LiMo₆S₈
Bandgap: 0 eV

LiMgP0.83V0.17O4
Bandgap: 3.9 eV